NbCu3Se4 has a 2.14 eV gap.

For Nb8Cu2O21, Eg = 1.65 eV.